For SrPd2P2, the band gap is zero. Ag2SrSiS4 (E_g = 2.08 eV) is a semiconductor. For SrSe, E_g = 3.81 eV. Sr2GaNbO6 (E_g = 3.8 eV) is a wide-gap material.